How wide is the band gap in MnGa2S4? It's 3.47 eV. For Mn5Si3, the band gap is zero. Lu2NiMnO6 exhibits a band gap of 1.56 eV. Consider Cu2.05Mn0.98Sn0.99Se4, which has a band gap of 1.21 eV. MnPSe3 is characterized by a band gap of around 2.27 eV. It takes around 2.7 eV to lift an electron across the band gap of Mg0.375Mn0.625GeN2.